RbZnAgS2 exhibits a band gap of 2.05 eV.

Going from Pb0.8Sn0.2S to ZnS0.7O0.3, the band gap rises from 1.22 eV to 3.1 eV.

What is the band gap of Rb2Au2Cd2S4? It is 2.81 eV.

The conduction band of MgY6Si2S14 lies 2.26 eV above its valence band.

Tl2Ge2S5's band gap is 2.6 eV.